LaZrO2N has a 2.8 eV band gap.

Gd3Ga3Al2O12 is an insulator whose band gap is 5.96 eV.